NaBiMoWO8 has a band gap of 3.24 eV. The band gap in lead bismuth niobate amounts to 2.88 eV. For CsBiGeS4, the band gap is about 2.28 eV. The conduction band of Bi4ClI3O4 lies 1.81 eV above its valence band. The valence and conduction bands of Ba2As1.25Bi0.75Se5 are separated by 1.37 eV. Bismuth calcium niobate is a wide-gap material. Its band gap is approximately 3.46 eV.